CuAlBr₂Cl₂ has a 4.39 eV forbidden gap. CuAlBrCl₃ is a wide-gap material whose forbidden gap is 4.39 eV. For lutetium aluminum garnet, the forbidden gap is 7.0 eV. With a forbidden gap of 3.5 eV, CsAl0.33W1.67O6 is a wide-gap material.